Ca₂NiOsO₆
Bandgap: 0.33 eV

NiWO₄
Bandgap: 2.97 eV

CsNiI₃
Bandgap: 1.47 eV

NbNi₂Al
Bandgap: 0 eV

NbNi₂Sn
Bandgap: 0 eV

NiS
Bandgap: 0.15 eV

NiGa₂S₄
Bandgap: 1.5 eV

NiAl
Bandgap: 0 eV

UNi₂
Bandgap: 0 eV

HoNi0.92Sb
Bandgap: 0.15 eV